Ni4Mo is a metal (E_g = 0 eV).

NiTa2 is metallic, so its band gap is 0 eV.

ThNi5 has a band gap of 0 eV. It is a metal.

ZrNi2Al has a band gap of 0 eV. It is a metal.